The band gap of VNi2Al is 0 eV, as it is metallic. Consider CuNi(CN)4, which has a band gap of around 2.7 eV.